Table 5. Bandgap of some solids
Material	$E_g$ (eV)
CrSi2	0.35
FeCr2O4	2.5
IrCr3	0
Cr3Os	0